Table 1. Band gap of some solids
Material	Eg (eV)
InAs0.81P0.19	0.56
As2O3	4.0